| Compound | E_g (eV) |
|---|---|
| CsSc(SeO3)2 | 5.2 |
| Cs2NaFeCl6 | 2.07 |
| Cs2NaScI6 | 3.1 |
| CsBi4Te6 | 0.1 |